With a bandgap of 3.29 eV, Na2Ga2GeS6 is a wide-gap material.

For Tl2Sn2S5, the bandgap is 1.17 eV.

InPS4 is a wide-gap material with a bandgap of approximately 3.44 eV.

For Sc2S3, Eg = 2.8 eV.

Another example is Ag5P(S2Cl)2, with a bandgap of 2.71 eV.

ThSO is known to have a bandgap of 2.22 eV.